Measured properties

When BaHfSi3O9 (P-6c2) is measured, the unit cell is a = 6.77 Å, c = 10 Å, 14.2 Å³ per atom. When Cr0.54Al0.46N (Fm-3m, film) is measured, the unit cell is a = 4.12 Å. When Ba4TiP4 (P-43n) is measured, the unit cell is a = 13.17 Å, 31.7 Å³ per atom. Researchers measured GaNb4Se8 (F-43m, lacunar spinel, high-temperature cubic, 70 K) and found that its unit cell is a = 10.41 Å. Researchers measured Ag2WO4 (Fd-3m, powder) and found that its unit cell is a = 9.35 Å. Researchers measured LaNi2 (Fd-3m) and found that its unit cell is a = 7.35 Å, 16.6 Å³ per atom. Researchers measured Ba2MgWO6 (Fm-3m) and found that its unit cell is a = 8.11 Å, 13.3 Å³ per atom. When HfCuGeAs (P4/nmm, powder) is measured, the unit cell is a = 3.69 Å, c = 9.56 Å.